B6Th
Band gap: 0 eV

Ir2Th
Band gap: 0 eV

ThSi2
Band gap: 0 eV

Th3N4
Band gap: 1.7 eV

Ir3Th7
Band gap: 0 eV

ThC2
Band gap: 0 eV

B4Rh4Th
Band gap: 0 eV

ThNi2B2C
Band gap: 0 eV

BaTi4O9
Band gap: 3.7 eV

BaLa2Ti3O10
Band gap: 3.33 eV